Reported measurements

## LaScO3 (Pnma, powder, 295 K): ScO6 bond-length distortion (mean squared relative deviation of the six Sc-O distances from their mean, average structure) with 80% of the La replaced by Y (0.099e-4 in LaScO3)
Experimental results
value: 0.414 1e-4

## InAs (F-43m, film): Relative change of the relaxed lattice constant, (a doped - a undoped)/a, of as-grown carbon-doped InAs (negative is contraction), attributed mainly to C on As sites and C-H complexes; total carbon roughly 3.5e19 cm-3, by uncalibrated SIMS on another layer grown at the same temperature
Experimental results
value: -5.7 1e-4